Laboratory data

Task: give the experimental result for La2CuO4 (Cmce, by inelastic neutron scattering, on a single crystal).
Answer: magnon speed 129.1 km/s